Triiron silicide (Fe₃Si) is metallic, so its forbidden gap is 0 eV. YIr₂Si₂ is a metal, with no forbidden gap.